The accepted value for the band gap of KGaGeSe4 is 2.32 eV. Ni2MnGa is a metal, with no band gap. RbGaGeS4's band gap is 3.26 eV. $E_g$((Al0.11Ga0.89)2O3) = 4.88 eV.